KCuCe₂S₆ has a band gap of approximately 1.8 eV. B₄Ru₄Sc has a band gap of 0 eV. It is a metal. HfRuP is a metal ($E_g$ = 0 eV). For LuRuB₂, the band gap is zero. The band gap of CeRu₃Si₂ is 0 eV, as it is metallic. How wide is the band gap in RuGe? It's about 0.15 eV.